With a band gap of about 0.77 eV, Co2Ge3Te3 is a semiconductor.

The conduction band of Ba2TeO lies around 2.93 eV above its valence band.